Table 2. Band-gap energy of some solids
Material	$E_g$ (eV)
CuAlBrCl3	4.39
RbPb2Br5	3.51
titanium oxybromide (TiOBr)	1.65
tin(II) bromide (SnBr2)	3.4
cadmium bromide	4.5
GdBrH2	2.66
RbPb2Cl2Br3	3.62
CuSe3Br	2.0
Cs2Sn2IBr5	1.71
PbSbO2Br	2.67